NaSnP
Bandgap: 0.95 eV

CeCd₃P₃
Bandgap: 0.75 eV

EuNi₂P₄
Bandgap: 0 eV

NbP
Bandgap: 0 eV

Tl₃PS₄
Bandgap: 2.2 eV

Rb₆(PS₅)(P₂S₁₀)
Bandgap: 2.3 eV